MgSrSnSe₄ is characterized by a band gap of 1.8 eV. The accepted value for the band gap of Al0.9In1.1Se3 is around 2.3 eV. Sn2SbS1.5Se0.5I3's band gap is 1.55 eV. The band gap in Ce₄Se₃O₄ amounts to about 1.69 eV. For CuGaSnSe₄, the band gap is about 1.42 eV. Cu₂BaSnSe₄ is known to have a band gap of 1.72 eV. The conduction band of Sr₂V₂Se₃O₁₃ lies around 2.96 eV above its valence band. The valence and conduction bands of TlSbP₂Se₆ are separated by 1.68 eV. Consider Cu₂HgSnSe₄, which has a band gap of 0.17 eV. The band gap in Sr₂Sb₂Se₃O₂ amounts to 1.72 eV.